The forbidden gap is 0 eV for LaFe2As2, 0.12 eV for EuCu3Fe4O12, 2.06 eV for samarium ferrite and 1.9 eV for zinc iron oxide (ZnFe2O4).